Ag0.65Bi0.45I2
Forbidden gap: 1.5 eV

Cs5Cu3Cl6I2
Forbidden gap: 3.74 eV